Table 7. Gap of some solids
Material	E_g (eV)
caesium chloride (CsCl)	8.3
CsPb2Cl0.93Br4.07	3.88
CoGa₃	0
BaCoSO	1.3
cobalt disulphide	0
CoNb₄Si	0
CoNi₂S₄	0
Co(SbO₃)₂	1.82
Co₃Th₇	0
cobalt phosphosulphide	0.4